BaScCuS3 is known to have an energy gap of 2.06 eV. CuIn5Se8 is characterized by an energy gap of 1.32 eV. UAgCu4 is a metallic conductor, and has no energy gap. The energy gap of Cu3Au is 0 eV, as it is metallic.